The band gap is 1.7 eV in AgRhO2, against 0.11 eV in Li2RuO3.

Going from HoFeO3 to NaBi3O4Cl2, the band gap rises from 2.07 eV to 3.04 eV.

Consider LaVO3, which has a band gap of approximately 1.1 eV.

The accepted value for the band gap of V2PbO6 is approximately 2.6 eV.

SrTa2O6 (orthorhombic) is a wide-gap material whose band gap is 4.4 eV.

$E_g$(Na2IrO3) = 0.42 eV.

NaH3(SeO3)2 is a wide-gap material whose band gap is approximately 4.95 eV.

The valence and conduction bands of Zn0.07Ga0.93N0.93O0.07 are separated by approximately 2.89 eV.